Measured properties

| composition | value [1e-4 cm-1], lab-measured |
|---|---|
| MgTiO3 (R-3): Axial zero-field splitting parameter D (= b2^0, positive as listed) of the high-spin S = 5/2 ground state of the dilute Fe3+ centre assigned to the Ti4+ site in MgTiO3, from EPR | 779 |
| Lu2Si2O7 (C2/m): Magnitude of the 51V hyperfine splitting in the EPR line of trace V3+ (3d2, S = 1) in Lu2Si2O7, with the field along c. It lies in the range usual for V3+ in an oxygen tetrahedron, which points to V on the Si site. The vanadium is an uncontrolled impurity of unstated amount | 82 |